For terbium dioxide, $E_g$ = 2.0 eV.

Take the band gap of Zn₃V₂TeO₁₀ to be 2.96 eV.

LaSbSe₂O is characterized by a band gap of around 1.0 eV.

For LaNiAsO, the band gap is zero.

Sm₄Se₃O₄ is a semiconductor with a band gap of 1.9 eV.

The band gap of Mg0.27Zn0.73O is about 3.92 eV.